Some typical values of the band gap are 2.04 eV for Ga0.4In1.6Se3, 2.41 eV for Gd4GaSbS9, 4.2 eV for calcium thiogallate (CaGa2S4) and 0 eV for UPd2Ga.